The bandgap is 3.55 eV for Cs2SnCl2.68Br3.32, 2.06 eV for Tl2TeBr6, 2.19 eV for Rb2TeBr6 and 2.47 eV for Cs3Bi1.2Sb0.8Br9.